compound, source, value [%/GPa]
"CaF2 (Fm-3m, 298 K): relative change of the thermal conductivity per GPa of pressure (positive for a rise), near ambient pressure, from measurements up to 1 GPa at about 298 K", measured, 11
"LiBr (Fm-3m, 298 K): relative change of the thermal conductivity per GPa of pressure (positive for a rise), near ambient pressure, from measurements up to 2 GPa at about 298 K", measured, 28.9
"KCl (Fm-3m, polycrystal, 298 K): relative change of the thermal conductivity per GPa of pressure (positive for a rise), near ambient pressure, from measurements up to 1.9 GPa at about 298 K", measured, 36